| Crystal | Band gap (eV) |
|---|---|
| V3Ge2 | 0 |
| Ga5V2 | 0 |
| Ba3(VO4)2 | 3.8 |
| nickel orthovanadate (Ni3V2O8) | 2.29 |
| hexavanadium tridecaoxide (V6O13) | 0.12 |
| yttrium vanadate | 3.7 |
| Te2V2O9 | 2.0 |
| V6C5 | 0 |
| V2PO5 | 0.48 |
| vanadium nitride | 0 |